AsOsZr
Energy gap: 0 eV

OsMo
Energy gap: 0 eV

SrOs4Sb12
Energy gap: 0 eV

Cd2Os2O7
Energy gap: 0.08 eV

Os2Si3
Energy gap: 2.3 eV

Te2P2O9
Energy gap: 4.3 eV

PrOs4P12
Energy gap: 0 eV

In3As2P
Energy gap: 0.7 eV

YPO4
Energy gap: 8.1 eV

Pd3P
Energy gap: 0 eV